{"formula": "RbI (Fm-3m, film): Largest Cs fraction x at which the RbI-rich (rock-salt) Rb1-xCsxI solid solution was found in thin crystals grown from the melt between quartz plates; this range is wider than the limited solubility of the bulk system", "source": "measured", "value [fraction x of Rb replaced by Cs]": 0.4}